Terbium orthochromite (TbCrO3) is a wide-gap material with a gap of 3.27 eV.

Chromium(III) oxide chloride (CrOCl) is characterized by a gap of 2.8 eV.